Measured properties

- MnSO4 (Cmcm, powder): Approximate Néel temperature of MnSO4, from the magnetic satellite peaks of its antiferromagnetic cone spiral, in which ferromagnetic (001) Mn sheets are coupled antiparallel to adjacent sheets: value (measured) 10 K
- AlCo (Pm-3m, polycrystal): Ferromagnetic Curie temperature of B2 CoAl with half of the Al replaced by Fe (CoAl0.5Fe0.5, i.e. Co2FeAl with Fe and Al disordered on one site); a concentrated alloy, not dilute doping: value (measured) 1218 K
- FeSn2 (I4/mcm, powder): Néel temperature, below which paramagnetic FeSn2 orders antiferromagnetically (nearest Fe neighbours, along c, parallel; second and third Fe neighbours antiparallel): value (measured) 384 K
- CuGeO3 (Pmma): Néel temperature of the antiferromagnetic order induced by replacing 6% of the Cu with Ni, where no spin-Peierls transition is seen (undoped CuGeO3 has no Néel order): value (measured) 2.9 K
- GaN (F-43m, film): Approximate temperature below which the Mn spins order in p-type zincblende GaN with 4.2% Mn on Ga. The order is ferromagnetic-like, with hysteresis appearing between 15 K and 5 K (spin-glass character not excluded); a weak room-temperature ferromagnetic signal of unknown origin was subtracted first: value (measured) 10 K
- MnPt3 (Pm-3m, film, 21 nm, (001) face): Ferromagnetic Curie temperature of a 21 nm (nominally 20 nm) epitaxial (001) MnPt3 film on MgO with a Pt cap. It is the thinnest of a series in which the Curie temperature falls as the film thins, from 344 K at nominally 70 nm to 309 K here; strain and chemical order also vary with thickness: value (measured) 309 K
- MnO2 (Fd-3m, powder): Néel temperature of spinel-type λ-MnO2 in zero field: long-range antiferromagnetic order with propagation vector (1/2 1/2 1/2) sets in below it: value (measured) 32 K
- Nb3Al (Pm-3n): Superconducting transition temperature of A15 Nb3Al1-xInx at x = 0.33 (33% of the Al replaced by In), down from 18.4 K at x = 0 in the same series: value (measured) 16 K
- VRu (Pm-3m): Upper end of the temperature interval, 360 down to 110 K, within which ordered near-equiatomic V-Ru alloys were seen to change from the cubic CsCl type (high temperature) to a tetragonal structure (low temperature); not a single sharp transition temperature: value (measured) 360 K
- Mn3Ge (P63/mmc): Néel temperature (antiferromagnetic order) of Mn-deficient Mn2.94Ge, 2% short of Mn, against 365 K for Mn-rich Mn3.20Ge (the temperature itself, not a shift; kind of defect not determined): value (measured) 353 K
- CoB (Pnma): Ferromagnetic Curie temperature of Co0.75Mn0.25B, that is CoB with 25% of the Co replaced by Mn: value (measured) 236 K
- MgB2 (P6/mmm, polycrystal): Approximate fall of the superconducting transition temperature when 5% of Mg (nominal) is replaced by Zn, relative to an undoped Mg-deficient sample (positive = lower Tc): value (measured) 0.5 K
- CeIn5Rh (P4/mmm): Onset temperature of the commensurate (1/2, 1/2, 1/2) antiferromagnetic order, which coexists with the helical order, with 43% of Rh replaced by Co: value (measured) 2.7 K
- BaCo2As2 (I4/mmm): Upper limit on any magnetic ordering temperature, not a transition: the crystal stays paramagnetic, with magnetization linear in field and no hysteresis or spontaneous Co moment, down to this lowest measured temperature: value (measured) 1.8 K
- Mn2As2O7 (C2/m, powder): Curie-Weiss temperature of paramagnetic Mn2As2O7, a measure of the net exchange between Mn spins (negative means antiparallel spins are favoured): value (measured) -28 K
- Ca3(CoO3)2 (R-3c): Upper bound on any magnetic ordering temperature of Ca3CoPtO6, with half of the Co replaced by Pt: no order is seen, and it stays paramagnetic (high-spin Co2+, nonmagnetic Pt4+) down to this temperature: value (measured) 2 K
- FeRh (Pm-3m, film, 9.2 nm, (001) face): Temperature of the first-order transition between the ferromagnetic (above) and antiferromagnetic (below) phases in a 9.2 nm uncapped (001) FeRh film on MgO, on cooling in 0.1 T (bulk is about 370 K): value (measured) 359 K
- Sr2FeReO6 (I4/m, polycrystal): Curie temperature of the ferrimagnetic order with half the Sr in Sr2FeReO6 replaced by Ba (BaSrFeReO6, cubic at room temperature), down from about 410 K without Ba: value (measured) 360 K
- La(MnGe)2 (I4/mmm, powder): Néel temperature of LaMn2Ge2: onset on cooling from the paramagnet of an antiferromagnetic flat spiral (neighbouring Mn spins antiparallel within each Mn plane, rotating from plane to plane along c); paramagnetic at 430 K: value (measured) 420 K
- Co3(SnS)2 (R-3m, powder): Ferromagnetic Curie temperature reached when Sb replaces Sn in Co3Sn2-xSbxS2 up to the doping limit x = 0.1 (5% of the Sn), down from 172 K without Sb: value (measured) 146 K
- V2Ni3O8 (Cmce, powder): Curie-Weiss temperature of Ni3V2O8 with 10 at% of the Ni replaced by Cu, against -32 K for the undoped powder (negative means net antiferromagnetic exchange, so Cu weakens it): value (measured) -14 K
- Sr2CrO4 (I4/mmm, powder): Néel temperature of tetragonal Sr2CrO4, below which the Cr spins order antiferromagnetically with in-plane wave vector (1/2, 1/2): value (measured) 110 K
- Mn3Ge (P63/mmc, film, 44 nm): Curie temperature (onset of remanence; frustrated ferromagnetic order) of Mn3Ge grown in the cubic L12 (Pm-3m) structure instead of hexagonal P63/mmc; Mn-rich Mn3.2Ge epitaxial film (the hexagonal phase orders as a triangular antiferromagnet at about 365 K): value (measured) 377 K
- CrAsRh (P-62m): Curie-Weiss temperature of paramagnetic CrRhAs with the field along c, a measure of the net Cr-Cr exchange and not an ordering temperature; negative means antiferromagnetic coupling dominates: value (measured) -733 K
- CuGeO3 (Pmma): Neel temperature (long-range antiferromagnetic order, coexisting with spin-Peierls dimerization) of CuGeO3 with 2.6% of the Cu replaced by Mg: value (measured) 3.2 K
- MnBiO3 (C2/c): Curie temperature of single-crystal BiMnO3, below which the Mn spins order ferromagnetically (uncertainty 2 K): value (measured) 100 K
- EuO (Fm-3m, film, 1 nm): Ferromagnetic Curie temperature of a 1 nm EuO film between Cu and Y layers (bulk EuO: 69 K): value (measured) 32 K
- ZrMnP (Pnma): Ferromagnetic Curie temperature (approximate) of ZrMnP with no Hf, against about 320 K when Hf replaces all the Zr: value (measured) 370 K
- NiBi3 (Pnma, film): Superconducting ordering temperature (resistive onset) of NiBi3 films on sapphire, about the same at nominal thicknesses of 40 nm and 120 nm, so unchanged by thinning over that range; the source quotes 4.05 K for bulk NiBi3: value (measured) 4.4 K
- V3S4 (C2/m, powder): Neel temperature (long-range antiferromagnetic order), from magnetic susceptibility, of V3S4 with one third of the V replaced by Fe (FeV2S4): value (measured) 135 K
- LuCrO4 (I41/amd, powder): Néel temperature of zircon-type LuCrO4, below which the Cr5+ spins order antiferromagnetically: value (measured) 9.9 K
- YCo4B (P6/mmm): Curie temperature of YCo4B at ambient pressure, below which the Co moments order ferromagnetically: value (measured) 378 K